$E_g$(HgCr₂Se₄) = 0.84 eV.

HoCrO₃ ($E_g$ = 3.29 eV) is a wide-gap material.

CrSBr possesses a band gap of 1.5 eV.

How wide is the band gap in Cr₂Ge₂Te₆? It's 0.6 eV.

CrSi is metallic, so its band gap is 0 eV.

CrNbO₄ is known to have a band gap of 2.39 eV.